As measured, KPrSe2 (R-3m, 300 K) is found to have a unit cell of a = 4.329 Å.